Experiment gives PbBiO2Br (I4/mmm, powder, tetragonal Sillen X) a unit cell of a = 3.985 Å, c = 12.773 Å. Experiments find that TaNbVCrSe8 (P-3m1) has a unit cell of a = 3.484 Å, c = 6.107 Å. Experiments find that In6WO12 (R-3) has a unit cell of a = 9.472 Å, c = 8.939 Å, 12.19 Å³ per atom. Experiment gives CdH6C5N2O5 (Pnma, 293 K) a unit cell of a = 7.668 Å, b = 7.668 Å, c = 13.882 Å, 10.74 Å³ per atom. Experiments find that Tc2O7 (Pbca) has a unit cell of a = 5.617 Å, b = 13.756 Å, c = 7.439 Å, 15.97 Å³ per atom. Experiments find that H6C5N6 (P2/c, 153 K) has a unit cell of 9.91 Å³ per atom. Experiments find that SiP2O7 (P21/c) has a unit cell of 10.88 Å³ per atom. Experiments find that In6Se7 (P21/m) has a unit cell of c = 17.663 Å. Experiment gives Li2MnO3 (C2/m, powder, monoclinic layered, honeycomb ordered) a unit cell of a = 4.928 Å, b = 8.527 Å, c = 5.022 Å. Experiment gives Fe2.7Ti0.3O4 (Fd-3m) a unit cell of a = 8.432 Å. Experiments find that SnS2 (P-3m1, powder) has a unit cell of c = 5.899 Å. Experiment gives Sb0.7Bi0.3SI (Pnma, 300 K) a unit cell of a = 8.527 Å, b = 4.115 Å, c = 10.204 Å. Experiment gives CuAl2O4 (Fd-3m) a unit cell of a = 8.079 Å. Experiment gives NbN (P63/mmc, hexagonal epsilon) a unit cell of a = 2.96 Å, c = 11.27 Å. Experiments find that H12C5BrNO (P21/m, 293 K) has a unit cell of 10.03 Å³ per atom. Experiment gives LiCu3TiS4 (P-43m, 293 K) a unit cell of a = 5.506 Å. Experiments find that Re0.1Rh0.9 (Fm-3m) has a unit cell of a = 3.81 Å. Experiments find that Mg2P2H12O13 (P21/c) has a unit cell of 8.69 Å³ per atom. Experiments find that YPtMg (P-62m, powder) has a unit cell of a = 7.331 Å, c = 4.088 Å. Experiments find that C5H2LiO4 (P-1, 150 K) has a unit cell of 10.37 Å³ per atom. Experiment gives Cd2H19C11Se4N7 (Pc, 297 K) a unit cell of 13.15 Å³ per atom. Experiment gives LiCeEuH2O2 (I4/mmm, powder, K2NiF4-type tetragonal) a unit cell of a = 3.621 Å, c = 13.142 Å. Experiments find that Mo2P3Pb2BrO15 (Fdd2) has a unit cell of a = 12.931 Å, b = 31.721 Å, c = 12.905 Å, 14.38 Å³ per atom. Experiments find that Mn2VAl (Fm-3m) has a unit cell of a = 5.897 Å. Experiments find that CrBr3 (R-3, rhombohedral BiI3-type) has a unit cell of a = 6.302 Å. Experiments find that YCu (Pm-3m) has a unit cell of a = 3.476 Å. Experiment gives K2LiAlF6 (R-3m) a unit cell of c = 27.576 Å. Experiment gives Dy2Te5O13 (P-1) a unit cell of 15.40 Å³ per atom. Experiment gives SrNdCuS3 (Pnma, powder, 295 K) a unit cell of b = 4.085 Å. Experiments find that C13H16Ru (P212121, 150 K) has a unit cell of a = 7.83 Å, b = 11.043 Å, c = 12.354 Å. Experiment gives H7C2SN3 (P21/c, 298 K) a unit cell of 9.57 Å³ per atom. Experiments find that AsS (P21/c, 293 K) has a unit cell of 24.99 Å³ per atom.